ThPd₂B₂C has no band gap: it is a metal.

Take the band gap of BaPd(IO₃)₄ to be about 1.97 eV.